Measured properties

- Pu0.9764Ga0.0236 (Fm-3m, 14.63 K): Poisson's ratio (measured) 0.27
- Os (P63/mmc): Poisson's ratio (measured) 0.23
- Gd2Zr2O7 (Fd-3m, powder): Poisson's ratio (measured) 0.28
- ZrAl3 (I4/mmm): Poisson's ratio (measured) 0.19